Laboratory data

Task: give the experimental result for C2H5O2N (P21/c, 298 K).
Answer: unit cell 7.8 Å³ per atom

Task: give the experimental result for FeB (Pnma).
Answer: unit cell a = 5.5 Å, b = 2.95 Å, c = 4.05 Å, 8.2 Å³ per atom